For HgIBr, E_g = 2.7 eV.

Ag₅IO₆ is known to have a forbidden gap of 1.4 eV.